| Material | Bandgap (eV) |
|---|---|
| Zn3(PS4)2 | 3.3 |
| SrZnSiSe4 | 1.93 |
| ZnBi2O6 | 1.8 |
| Sr2ZnCu2(SO)2 | 2.7 |